Band gap
- CuInS0.8Se1.2: 1.09 eV
- CuSbPbS1.5Se1.5: 1.06 eV
- Cu3AsSe4 (I-42m): 0.88 eV
- NaHfCuSe3: 1.3 eV
- ZnAl2Se4: 3.5 eV
- Pb7Bi4Se13: 0.29 eV
- Zn0.12Mn0.88Ga2Se4: 2.65 eV
- HfS0.51Se1.49: 1.35 eV
- Cd5Te4Se: 1.43 eV
- Mo4Ru2Se8: 1.3 eV